CeTmS₃ is a semiconductor. Its energy gap is 1.3 eV.

Ba₂BiInS₅ is known to have an energy gap of approximately 1.55 eV.

Ba₃FeS₄Cl's energy gap is approximately 1.65 eV.

CsAgTeS₃ is a semiconductor whose energy gap is 2.4 eV.

Cu2Ga2.4ZnS5.6 has an energy gap of around 2.3 eV.

K₂Hg₃Ge₂S₈ is a semiconductor. Its energy gap is 2.7 eV.